Laboratory data

MoPbO4 (I41/a) was studied experimentally, and its elastic constant C16 equals -14 GPa.